CsNiCl3 (P63/mmc, 295 K): Rise in stress along [0001] per unit tensile strain along [0001] with the basal plane held unstrained (stiffness C33, not Young's modulus), at room temperature by measurement -> value 5.62 1e10 N/m2